[experimental] MnAs2S4N4F24 (P21/c): unit cell = 15.49 Å³ per atom
[experimental] UMn4Al8 (I4/mmm): unit cell = a = 8.826 Å, c = 5.064 Å, 15.17 Å³ per atom
[experimental] SiPb4Br4O4 (P21/c): unit cell = 23.57 Å³ per atom
[experimental] Ta0.5Hf0.5C (Fm-3m): unit cell = a = 4.552 Å